{"formula": "AgP2 (P21/c, polycrystal, Hall, 295 K)", "source": "experimental", "hole mobility [cm²/(V s)]": 51}